Lu₂O₃ possesses a band gap of 5.5 eV.

For PrLuSe₃, Eg = 1.56 eV.

Another example is Cs2NaLu0.995Ce0.005Br6, with a band gap of about 6.46 eV.

What is the band gap of Ge₁₀Ir₄Lu₅? It has none, as it is a metal.

LuNi₂B₂C has a band gap of 0 eV. It is a metal.

LuMnO₃ has a 1.1 eV band gap.